Measured properties

Experiment gives Sn0.943In0.057S (Pnma, film, optical absorption) a smallest direct gap of 1.52 eV.

Experiments find that Si0.026Ge0.966Sn0.008 (Fd-3m, diamond-type random alloy, photoreflectance, 300 K) has a smallest direct gap of 0.87 eV.

Experiment gives TlBr (Pm-3m, optical) a smallest direct gap of 3.05 eV.

Experiments find that CuBi(WO4)2 (P1, powder, UV-visible absorption) has a smallest direct gap of 1.91 eV.

Experiments find that FeSi4P4 (P1, powder, diffuse reflectance) has a smallest direct gap of 1.29 eV.

Experiments find that Cu4TiSe4 (P-43m, powder, cubic, Cu-disordered, UV-Vis spectrophotometry) has a smallest direct gap of 1.35 eV.

Experiments find that MoTe2 (P63/mmc, roughly, as the A exciton's energy, at an unstated temperature, by spectroscopic ellipsometry, on exfoliated multilayer flakes) has a smallest direct gap of 1.06 eV.

Experiment gives CuSbS2 (Pnma, film, chalcostibite, orthorhombic, FTIR transmission and reflection, 4.2 K) a smallest direct gap of 1.69 eV.